Bi₁₂O₁₅Cl₆
Gap: 2.54 eV

bismuth(I) iodide
Gap: 0.14 eV

Bi₂Ir
Gap: 0 eV

BaBiTe₃
Gap: 0.26 eV

bismuth dioxide
Gap: 2.0 eV

BiRhO₃
Gap: 1.3 eV